Nb5Ga3 is a metallic conductor, and has no energy gap.

For Ga2Mo2C, the energy gap is zero.